Gap
- Cs₂In₂Cl₆: 3.0 eV
- C₅H₆ClN₃O₂: 2.87 eV